The band gap of Mn(BiTe2)2 (0.17 eV) is narrower than that of DyMn2O5 (1.78 eV).